Consider tetraboron carbide (B₄C), which has a band gap of approximately 2.09 eV.

Potassium graphitide (KC₈) has a band gap of 0 eV. It is a metal.

Lanthanum dicarbide (LaC₂) is a metal, with no band gap.

The band gap of heptachromium tricarbide (Cr₇C₃) is 0 eV, as it is metallic.